Some typical values of the band gap are 2.43 eV for Na₈Pb₂(Ge₂S₆)₂, 2.49 eV for BaAu₂S₂, 1.68 eV for zirconium disulfide (ZrS₂), 4.3 eV for BaPS₃, 3.7 eV for boron trisulfide (B₂S₃), 3.06 eV for CsCdAuS₂, 3.26 eV for Hg₃Bi₂S₂Cl₈, 0.78 eV for iron sulfarsenide, 0.49 eV for NaCu₅S₃ and 1.95 eV for CdIn₂Se₂S₂.